Band gap
- CsIO₂F₂: 4.5 eV
- caesium sodium bismuth chloride: 3.42 eV
- Cs₂SnGeBr₆: 1.9 eV
- Cs₂HgSn₃Se₈: 1.96 eV
- CsPbBr1.2Cl1.8: 2.65 eV
- CsCdCeSe₃: 2.4 eV
- Cs₂MgSn₃Se₈: 1.92 eV
- CsHfCuS₃: 1.7 eV
- Cs₂Hg₆S₇: 1.63 eV
- CsSbS₆: 2.25 eV